Some typical values of the band gap are 0.25 eV for Pr2Ru2O7 and 0 eV for B4LuRu4.